K3Ta3Si2O13 is characterized by a bandgap of 4.1 eV. For tantalum heminitride (Ta2N), the bandgap is zero. Consider copper(II) tantalate, which has a bandgap of about 2.4 eV. PbTa4O11 is known to have a bandgap of around 3.8 eV. What is the bandgap of K3Ta2AsS11? It is approximately 2.21 eV. Another example is trilithium tantalate, with a bandgap of 4.65 eV. TaPbS2 has a bandgap of 0 eV. It is a metal. Ta2PdSe6 is a metallic conductor, and has no bandgap. Ta3Au has a bandgap of 0 eV. It is a metal. SrCdSnS4 is a semiconductor with a bandgap of about 2.05 eV.